Band gap
- AlTh2: 0 eV
- Mn2Al3: 0 eV
- uranium trialuminide: 0 eV
- Ga0.25Al0.75As: 2.0 eV
- AgAlGeSe4: 2.02 eV
- americium (Am): 0 eV
- argon (Ar): 14.2 eV
- arsenic trisulfide: 2.5 eV
- arsenic triselenide: 2.1 eV
- K7NbAs4: 1.8 eV